Some typical values of the band gap are 2.15 eV for LiVCuO4 and 3.47 eV for Cu6Ge6O18.